| Compound | $E_g$ (eV) |
|---|---|
| C7H8N2O2 | 2.49 |
| Gd2SO2 | 4.6 |
| Ti0.993V0.007O2 | 3.18 |
| Ca3Cu2O4Cl2 | 1.4 |
| C8H22N2O20 | 4.01 |
| GAB (GdAl3(BO3)4) | 7.08 |
| lutetium manganite | 1.1 |
| strontium chromate (SrCrO4) | 2.44 |
| Nb5OPt3 | 0 |
| Sr(RuO3)2 | 0.4 |